Eg(MgSe) = 4.05 eV. The conduction band of MgAgSb lies around 0.16 eV above its valence band. What is the band gap of Cu2MgSiS4? It is 3.2 eV. The band gap in BaMg3SiN4 amounts to 4.0 eV.